Values from experiment

According to lab measurements, La0.75Sr1.25MnO4 (I4/mmm, 295 K) has a unit cell of a = 3.846 Å, c = 12.676 Å.

In the laboratory, YTiO3 (Pnma, orthorhombic perovskite (GdFeO3-type), Pnma setting, 20 K) shows a unit cell of a = 5.69 Å, b = 7.583 Å, c = 5.318 Å.

In the laboratory, CaV4O9 (P4/n) shows a unit cell of a = 8.333 Å, c = 5.008 Å, 12.42 Å³ per atom.

In the laboratory, LaMnSbO (P4/nmm, powder, 272 K) shows a unit cell of c = 9.572 Å.

In the laboratory, Na3Mn4Te2O12 (Pnma, 295 K) shows a unit cell of a = 9.384 Å, b = 9.182 Å, c = 10.997 Å, 11.28 Å³ per atom.

According to lab measurements, C10SF7 (C2/m, 100 K) has a unit cell of 11.92 Å³ per atom.

In the laboratory, Cs2SnBr1.75Cl4.25 (Fm-3m) shows a unit cell of a = 10.543 Å.

In the laboratory, C16H20NiO10 (P-1, 293 K) shows a unit cell of 8.92 Å³ per atom.

In the laboratory, C7H7N5O2S (P-1, 296 K) shows a unit cell of 10.99 Å³ per atom.

In the laboratory, KMgF3 (Pm-3m, powder, 293 K) shows a unit cell of a = 3.99 Å.

In the laboratory, CaCO3 (Pnma) shows a unit cell of a = 7.15 Å, b = 8.48 Å, c = 4.13 Å, 12.52 Å³ per atom.

According to lab measurements, YVO4 (I41/amd) has a unit cell of a = 7.12 Å, c = 6.289 Å, 13.28 Å³ per atom.

In the laboratory, Y2NiMnO6 (P21/c, powder, 300 K) shows a unit cell of a = 5.227 Å, b = 5.558 Å.

In the laboratory, FeH9C5N2Cl4 (P21, 300 K) shows a unit cell of 14.27 Å³ per atom.

According to lab measurements, Mn0.8Co0.2Sb2O4 (P42/mbc, 300 K) has a unit cell of a = 8.659 Å, c = 5.979 Å.

In the laboratory, C4H7O5N (P212121, 293 K) shows a unit cell of a = 5.956 Å, b = 8.097 Å, c = 11.896 Å, 8.44 Å³ per atom.

According to lab measurements, C7H12Cl6N6O6 (C2, 295 K) has a unit cell of a = 17.865 Å, b = 8.465 Å, c = 6.117 Å.

In the laboratory, Sc2.066W2.934Si4 (Pnma, 295 K) shows a unit cell of a = 6.536 Å, b = 12.641 Å, c = 6.774 Å.

In the laboratory, Sc3In (P63/mmc) shows a unit cell of a = 6.42 Å, c = 5.18 Å.

According to lab measurements, BaMnGaF7 (C2/c) has a unit cell of a = 13.808 Å.

In the laboratory, C2H12N12O4 (C2/c, 173 K) shows a unit cell of a = 20.62 Å, b = 4.31 Å, c = 15.051 Å.

In the laboratory, RbIO2F2 (Pca21) shows a unit cell of c = 8.652 Å.

In the laboratory, NaSr3IrO6 (R-3c) shows a unit cell of a = 9.636 Å, c = 11.556 Å, 14.08 Å³ per atom.

According to lab measurements, C6H4BI (C2/m, 293 K) has a unit cell of 13.15 Å³ per atom.

In the laboratory, Gd4Mo4O11 (Pbam, 293 K) shows a unit cell of a = 10.794 Å, b = 15.988 Å, c = 5.694 Å, 12.93 Å³ per atom.

According to lab measurements, Mn2As2O7 (C2/m, powder, 295 K) has a unit cell of a = 6.744 Å, b = 8.755 Å, c = 4.803 Å.

According to lab measurements, Nd2Co3Ge5 (C2/c, 295 K) has a unit cell of a = 11.303 Å, b = 11.924 Å, c = 5.824 Å.

In the laboratory, AlPO4 (P3221, powder, trigonal alpha-berlinite (alpha-quartz type)) shows a unit cell of a = 4.948 Å, c = 10.95 Å.

In the laboratory, LaFe2AsN (Cmcm, powder, 300 K) shows a unit cell of a = 3.799 Å, b = 11.115 Å, c = 7.187 Å.

According to lab measurements, H5C5SNO (Pbca, 295 K) has a unit cell of a = 8.352 Å, b = 10.664 Å, c = 12.65 Å, 10.83 Å³ per atom.

In the laboratory, SrFe12O19 (P63/mmc) shows a unit cell of a = 5.78 Å, c = 22.98 Å, 10.39 Å³ per atom.

In the laboratory, CeRhAl4Si2 (P4/mmm, powder, tetragonal, EuIrAl4Si2-type) shows a unit cell of a = 4.223 Å, c = 8.048 Å.